- Na2BeSiO4 (Pca21): unit cell (experimental) a = 9.866 Å, b = 4.911 Å, c = 13.888 Å, 10.51 Å³ per atom
- C14H18N2O8U (P21/c, 296 K): unit cell (experimental) 10.52 Å³ per atom
- CaNiH3 (Pm-3m, powder): unit cell (experimental) a = 3.552 Å
- H6RhC6IN2O2 (P21/c, 180 K): unit cell (experimental) 13.36 Å³ per atom
- Ca0.9947Pr0.0053F2.0053 (Fm-3m): unit cell (experimental) a = 5.473 Å
- SiO2 (C2/c, powder, 298 K): unit cell (experimental) c = 8.737 Å
- Cs2CaH4 (I4/mmm): unit cell (experimental) a = 4.597 Å, c = 15.528 Å
- CdBi2O6 (P321): unit cell (experimental) a = 9.364 Å, c = 4.952 Å, 13.93 Å³ per atom
- AuPt4 (Fm-3m): unit cell (experimental) a = 3.958 Å
- H10C6O (P21/c, 5 K): unit cell (experimental) 8.37 Å³ per atom
- Ca5Ag3 (I4/mcm): unit cell (experimental) a = 8.039 Å, c = 15.011 Å, 30.32 Å³ per atom
- Na3TlO2 (Pnma): unit cell (experimental) a = 11.456 Å, b = 6.707 Å, c = 5.368 Å, 17.18 Å³ per atom
- KBiSe2 (R-3m, powder, 298 K): unit cell (experimental) a = 4.264 Å, c = 23.029 Å
- Mn0.907Li0.093N (I4/mmm, 295 K): unit cell (experimental) c = 4.151 Å
- NaZr2As3O12 (R-3c): unit cell (experimental) a = 9.152 Å, c = 23.11 Å, 15.52 Å³ per atom
- Sr4Mn3Ge3O15 (P63/m, 293 K): unit cell (experimental) a = 11.228 Å, c = 6.082 Å, 13.28 Å³ per atom
- La3TiSb5 (P63/mcm, 295 K): unit cell (experimental) c = 6.278 Å
- Y2S2O (P21/c, 293 K): unit cell (experimental) a = 8.255 Å, b = 6.885 Å, c = 6.853 Å
- Sn0.84In0.16Bi2Te4 (R-3m, GeAs2Te4 structure type, septuple layers, 300 K): unit cell (experimental) a = 4.393 Å, c = 41.452 Å
- C12H14CoN4O14S2 (P-1, 293 K): unit cell (experimental) 10.06 Å³ per atom
- Sr2LiReN4 (P21/m): unit cell (experimental) a = 6.146 Å, c = 6.897 Å
- AlV3 (Pm-3n, powder): unit cell (experimental) a = 4.83 Å
- Ti3O5 (P2/c, 150 K): unit cell (experimental) 10.72 Å³ per atom
- YbP (Fm-3m): unit cell (experimental) a = 5.551 Å, 21.39 Å³ per atom